Forbidden gap
- ferric niobate (FeNbO4): 2.05 eV
- Cu3NbS3.2Se0.8: 2.43 eV
- Nb5OPt3: 0 eV
- NbBe12: 0 eV